Consider B4.3C, which has an energy gap of 2.09 eV. Cerium sesquicarbide (Ce2C3) is a metal, with no energy gap. Eg(SnC2(SN)2) = 3.37 eV. The energy gap of copper(I) thiocyanate (CuSCN) is 3.5 eV. Plutonium monocarbide has no energy gap: it is a metal. CsBiC4 is metallic, so its energy gap is 0 eV. Naphthalene (C10H8) exhibits an energy gap of 5.0 eV. The energy gap of yttrium nickel borocarbide (YNi2B2C) is 0 eV, as it is metallic. Gd2CCl2 exhibits an energy gap of around 0.39 eV. With an energy gap of about 0.81 eV, C28H20F4N6 is a semiconductor.